CuCr₂Se₄ is a metal, with no energy gap.

Praseodymium chromite (PrCrO₃) possesses an energy gap of 3.2 eV.

CeCoSi is a metal, with no energy gap.

Cobalt sulfoantimonide (CoSbS) is a semiconductor. Its energy gap is around 0.69 eV.

For cobalt metal (Co), the energy gap is zero.

Another example is cobalt triphosphide, with an energy gap of about 0.43 eV.

The energy gap of LaCoAsO is 0 eV, as it is metallic.

Ba₂CoO₂Ag₂Se₂ is known to have an energy gap of about 1.49 eV.

For PdCoO₂, the energy gap is zero.

With an energy gap of about 0.4 eV, cobalt phosphosulfide is a narrow-gap material.